Table 3. Band gap of some solids
Material	Eg (eV)
Mn₄Ta₂O₉	3.5
TaIrSn	2.4
Ta₅Si₃	0
K₃Ta₂S₁₁	2.21